Cu2CdGeS1.6Se2.4's band gap is 1.61 eV. CsCu5Se3 has a band gap of 1.4 eV. SnSe0.8Te0.2's band gap is 0.6 eV. Another example is KPbBiSe3, with a band gap of approximately 0.58 eV. MoSe2's band gap is around 1.1 eV. Ga2Se3 (sphalerite) has a 1.98 eV band gap.